Tl6SI4
Band gap: 2.04 eV

TlSn2I5
Band gap: 2.14 eV

thallium indium sulfide (TlInS2)
Band gap: 2.2 eV

TlBiP2Se6
Band gap: 1.23 eV

Cs2AgTlCl6
Band gap: 1.96 eV

thallium monobromide (TlBr)
Band gap: 2.68 eV

CsTl0.9Cl3
Band gap: 2.5 eV

Tl2Sn(AsSe3)2
Band gap: 1.08 eV

TlTaS3
Band gap: 0.78 eV

Tl0.9In0.9Sn0.1Se2
Band gap: 1.66 eV